| Crystal | Energy gap (eV) |
|---|---|
| LiGa₂Ir | 0 |
| Ni₂MnGa | 0 |
| CuGaS0.5Se1.5 | 1.87 |
| Cu0.68Ga0.64Ge0.35S2 | 2.3 |